Laboratory data

## C10H8 (P21/c, 295 K): Pressure coefficient dν/dP of the intramolecular Raman mode at 1445.4 cm-1 (ambient); positive = stiffens under hydrostatic pressure
Measured results
value: 3.9 cm-1/GPa

## AlN (P63mc, wurtzite, 300 K): E2(high) linear coefficient, run 2 (methanol-ethanol medium)
Measured results
value: 4.65 cm-1/GPa

## Al2CdS4 (I-4): Initial slope with hydrostatic pressure of the strongest Raman mode of CdAl2S4 (A symmetry, 214.0 cm-1 at zero pressure); positive means the mode stiffens on compression
Measured results
value: 6.7 cm-1/GPa

## Sb2S3 (Pnma, powder, 295 K): Slope of the 275 cm-1 Raman mode's frequency (tentatively B2g) under hydrostatic pressure (not uniaxial stress), from a fit of high-pressure data extrapolated to zero pressure; negative means softening on compression
Measured results
value: -0.6 cm-1/GPa

## WS2 (P63/mmc, nanostructure, 300 K): Linear pressure coefficient up to 20 GPa of the in-plane infrared E1u mode (356.7 cm-1 at ambient pressure), measured on multiwall WS2 nanotubes rather than a flat crystal; positive means the mode hardens with pressure; uncertainty 0.02 cm-1/GPa
Measured results
value: 1.31 cm-1/GPa

## Sb2S3 (Pnma, powder, 295 K): Linear coefficient, at zero pressure, of the 194 cm-1 Ag Raman mode's frequency under hydrostatic pressure (not uniaxial stress); positive means stiffening on compression
Measured results
value: 3.67 cm-1/GPa

## Os (P63/mmc, 300 K): Initial slope of the Raman-active E2g phonon frequency with hydrostatic pressure at 300 K (linear term of a quadratic fit to 14 GPa; 164.9 cm-1 at zero pressure; positive means it stiffens)
Measured results
value: 0.73 cm-1/GPa

## Bi2Se3 (R-3m, rhombohedral tetradymite, 300 K): A1g(1), from ambient pressure
Measured results
value: 3.2 cm-1/GPa

## AlN (P63mc, wurtzite, 300 K): A1(TO) linear coefficient, run 2 (methanol-ethanol medium)
Measured results
value: 4.3 cm-1/GPa

## Y2O3 (C2/m, nanostructure, 295 K): Linear pressure coefficient dω/dP of the Raman mode of monoclinic B-type Y2O3 at 133.3 cm-1 (zero pressure; tentatively Bg(2)); positive means the mode stiffens under hydrostatic compression
Measured results
value: 1.45 cm-1/GPa

## YVO4 (I41/amd): Pressure coefficient dω/dP of the Eg Raman mode at 260.5 cm-1 in zircon-type YVO4 under hydrostatic pressure (positive: stiffens on compression)
Measured results
value: 5.62 cm-1/GPa

## C10H8 (P21/c, 295 K): Pressure coefficient dν/dP of the intramolecular Raman mode at 1019.2 cm-1 (ambient); positive = stiffens under hydrostatic pressure
Measured results
value: 2.3 cm-1/GPa

## CaCu3Ti4O12 (Im-3, ceramic, cubic complex perovskite): Fg(2) at 453 cm-1, linear fit 0-5.32 GPa
Measured results
value: 2.06 cm-1/GPa

## YVO4 (I41/amd): Pressure coefficient dω/dP of the Eg Raman mode at 163.2 cm-1 in zircon-type YVO4 under hydrostatic pressure (positive: stiffens on compression)
Measured results
value: 0.05 cm-1/GPa

## HfSiO4 (I41/amd, powder): Pressure slope dν/dP of the 214.2 cm-1 Raman band (overlapping Eg and B1g external modes) of hafnon at room temperature; linear fit below 20.6 GPa for powder compressed in a diamond-anvil cell without a pressure medium, not uniaxial stress along [100]; negative means the band softens under compression
Measured results
value: -0.5 cm-1/GPa

## BaMoO4 (I41/a, powder): Pressure coefficient dω/dP of the ν3 (Eg) MoO4 stretching Raman mode at 792 cm-1 in scheelite BaMoO4, under hydrostatic pressure up to about 6 GPa; positive means it stiffens on compression
Measured results
value: 4.25 cm-1/GPa

## CaZnF4 (I41/a, scheelite): Eg 468 cm-1, slope over 0-1.5 GPa
Measured results
value: -1.02 cm-1/GPa

## YVO4 (I41/amd): Pressure coefficient dω/dP of the B1g Raman mode at 489.3 cm-1 in zircon-type YVO4 under hydrostatic pressure (positive: stiffens on compression)
Measured results
value: 2.77 cm-1/GPa

## InN (P63mc, film, 295 K): Linear hydrostatic pressure coefficient dω/dP of the E2(low) Raman mode (88 cm-1 at zero pressure) of wurtzite InN at room temperature; negative means the mode softens under compression
Measured results
value: -0.35 cm-1/GPa

## EuFeO3 (Pnma, powder, orthorhombic perovskite): anti-phase octahedra tilt mode, 0-20 GPa
Measured results
value: 2.15 cm-1/GPa

## GdMnO3 (Pnma, powder, orthorhombic perovskite, 300 K): B2g mode at 326 cm-1, 0-20 GPa
Measured results
value: 1.9 cm-1/GPa

## EuCrO3 (Pnma, powder, orthorhombic perovskite, 300 K): Ag(1) Cr-O anti-stretching mode
Measured results
value: 5.69 cm-1/GPa

## CdCr2O4 (Fd-3m, cubic normal spinel, 300 K): T1u infrared mode (2), second-highest TO mode
Measured results
value: 3.75 cm-1/GPa

## ScVO4 (I41/amd, powder): Pressure coefficient dω/dP of the ν1(A1g) symmetric V-O stretching Raman mode (914.2 cm-1 at ambient pressure) of zircon-type ScVO4, hydrostatic compression to about 8 GPa; positive means the frequency rises with pressure
Measured results
value: 5.61 cm-1/GPa